LaCuGa₃
Band gap: 0 eV

Ca₃Cu₂O₄Cl₂
Band gap: 1.4 eV